The valence and conduction bands of Li₃GaN₂ are separated by about 4.15 eV. Li₂Cd₃(SeO₃)₄ possesses a band gap of 4.88 eV. LiBO₂ is an insulator. Its band gap is 7.56 eV. How wide is the band gap in Cs₂LiYCl₆? It's 7.5 eV.